Measured properties

compound	value (experimental) [K]
Cr (Im-3m): Néel temperature (spin-density-wave antiferromagnetic order) of bulk Cr with 7.2 at.% Co; pure Cr orders at 311 K	286
GaSb (F-43m, film, 10 nm): Ferromagnetic Curie temperature of GaSb with a nominal 1.6% of the Ga replaced by Mn (as-grown 10 nm film)	11
V3S4 (C2/m): Néel temperature below which metallic V3S4 orders antiferromagnetically (approximate); the ordered state is described as a metal	8
Fe3GeTe2 (P63/mmc, film, 10 layers): Approximate ferromagnetic Curie temperature of a ten-layer epitaxial Fe3GeTe2 film, about 100 K above that of a one-layer film (temperature sampled in 25 K steps)	175
Co2Si (Pnma, nanostructure): Curie temperature below which single-crystal Co2Si nanowires order ferromagnetically (a value for nanowires, not for the bulk crystal)	160
La(CoP)2 (I4/mmm): Curie temperature of LaCo2P2, below which the Co moments order ferromagnetically (parallel, lying in the ab plane)	133
Cr2FeS4 (Fd-3m, polycrystal): Ferrimagnetic ordering (Néel) temperature with 4% of the Fe missing (nominal Fe0.96Cr2S4), down from 172 K in stoichiometric FeCr2S4	170
Cr2WO6 (P42/mnm, powder): Néel temperature of Cr2WO6: long-range three-dimensional antiferromagnetic order of the Cr spins sets in below it (lambda anomaly in the specific heat)	44.9
ZnCu2GeSe4 (I-42m, powder): Cu/Zn order-disorder temperature of Cu2ZnGeSe4: on heating, the partly ordered kesterite (I-4) becomes fully Cu/Zn-disordered over the 2c and 2d sites in the z = 1/4 and 3/4 planes (second order, with Cu vacancies appearing at the same time)	473
La(MnGe)2 (I4/mmm): Curie temperature (onset of net ferromagnetism) of LaMn1.3Fe0.7Ge2, with 35% of the Mn replaced by Fe, down from 325 K without Fe; no ferromagnetism remains at 40 to 50% Fe	65
Ti (P6/mmm): Superconducting transition temperature of omega-Ti at 54 GPa (approximate), having risen from just above 2 K at 18 GPa	3.5
SnTe (Fm-3m): Temperature of the polar (ferroelectric-type) transition from cubic to rhombohedral SnTe under a hydrostatic pressure of 6 kbar, in a crystal with 1.12e20 holes per cm3	89
LaCrO3 (Pnma, powder): Néel temperature (canted G-type antiferromagnetic order of Cr) of LaCrO3-xNx with x = 0.25 N in place of O, down from 293 K at x = 0	280
CoPdO2 (R-3m, film, 13 nm): Lowest temperature reached by magnetic susceptibility measurements that found no pronounced magnetic order in PdCoO2 with 17% of the Co replaced by Fe (an upper limit on any ordering temperature, not a transition)	3
ZnCu (Pm-3m): Order-disorder temperature (approximate) of Cu and Au on the Cu sublattice of CuZn with half the Cu replaced by Au (AuCuZn2, x = 0.5): Heusler (L2_1) order is stable below it, and on heating it disorders to the B2 (CsCl) phase	670
Mn2Sb (P4/nmm, powder): Curie temperature of undoped Mn2Sb: paramagnetic above, ferrimagnetic below, with unequal Mn(I) and Mn(II) moments antiparallel	538